What is the energy gap of Li2SnS3? It is around 2.38 eV.

The energy gap in Li4GeS4 amounts to about 4.13 eV.

Li2O has a 8.0 eV energy gap.

For LiIn2CuSe4, the energy gap is around 1.5 eV.

Li2B4O7 has a 10.1 eV energy gap.

What is the energy gap of La3Se4Cl? It is 1.75 eV.